CuAuSe₄ and La5Cu6.33O4S7 have band gaps of 0.52 and 2.0 eV, respectively.